Consider CoP3, which has a band gap of 0.43 eV. Ti3Co is a metallic conductor, and has no band gap. CeCo3B2 is a metallic conductor, and has no band gap. For Ba2CoO2Ag2Se2, the band gap is approximately 1.49 eV.